KEuGeS₄
Band gap: 1.71 eV

Ca₃GeO
Band gap: 0.8 eV

Li₂ZnGeS₄
Band gap: 4.07 eV

Cu2.10Zn1.02Ge0.77Si0.20Se4
Band gap: 1.41 eV